The band gap is 0 eV for Pd0.5Co0.5, 0 eV for YbPd2Sn, 0 eV for UPd2In, 0.65 eV for palladium diphosphide, 0 eV for LiPd2Ge, 2.55 eV for K2PdC2, 2.15 eV for BaPd(SeO3)2, 0 eV for PdTh2, 0 eV for CePdAl3 and 0 eV for YbPd2Si2.